The valence and conduction bands of distrontium stannate (Sr₂SnO₄) are separated by around 4.6 eV.

Sr3.00N0.92O0.060Sb1.00 possesses a bandgap of around 1.15 eV.

For SrSiN₂, Eg = 4.2 eV.

The accepted value for the bandgap of strontium orthovanadate is about 3.75 eV.